The valence and conduction bands of AlP are separated by approximately 2.45 eV.

AlH3 is a wide-gap material with a bandgap of 3.72 eV.